Measured properties

In the laboratory, C16H36S4Sn (P-421c, 293 K) shows a unit cell of a = 11.3 Å, c = 9.27 Å, 10.4 Å³ per atom.
According to lab measurements, CaMg2N2 (P-3m1) has a unit cell of a = 3.54 Å, c = 6.09 Å.
According to lab measurements, H16C6BrN (P21, 295 K) has a unit cell of 9.4 Å³ per atom.
In the laboratory, BiTaO4 (P-1, powder) shows a unit cell of a = 5.59 Å.
According to lab measurements, CsYbSe2 (P63/mmc, 153 K) has a unit cell of a = 4.15 Å, c = 16.51 Å, 30.8 Å³ per atom.
According to lab measurements, SrV3O7 (Pmmn, 298 K) has a unit cell of a = 5.3 Å, b = 10.53 Å, c = 5.31 Å, 13.5 Å³ per atom.
In the laboratory, TbMg2Cu9 (P63/mmc, powder) shows a unit cell of a = 5 Å, c = 16.21 Å.
According to lab measurements, Ba3In2Cl2O5 (I4/mmm) has a unit cell of a = 4.24 Å, c = 24.93 Å, 18.6 Å³ per atom.
According to lab measurements, V2O5 (Pmn21) has a unit cell of a = 11.5 Å, b = 4.37 Å, c = 3.56 Å, 12.8 Å³ per atom.
In the laboratory, TiFeSi2 (Pbam) shows a unit cell of a = 8.61 Å, b = 9.52 Å, c = 7.64 Å, 13.0 Å³ per atom.
According to lab measurements, EuAl2Ge2 (P-3m1) has a unit cell of a = 4.21 Å, c = 7.32 Å.
In the laboratory, C14H15NO5 (P1, 223 K) shows a unit cell of 9.0 Å³ per atom.
According to lab measurements, LaTl (Pm-3m) has a unit cell of a = 3.94 Å, 30.5 Å³ per atom.
In the laboratory, Zn0.995Pd0.005O (P63mc, nanostructure) shows a unit cell of a = 3.26 Å, c = 5.24 Å.
In the laboratory, MnB2 (P6/mmm) shows a unit cell of a = 3 Å, c = 3.04 Å, 7.9 Å³ per atom.
According to lab measurements, Rb2LiAsO4 (Cmc21) has a unit cell of a = 5.82 Å, b = 11.71 Å, c = 7.92 Å, 16.9 Å³ per atom.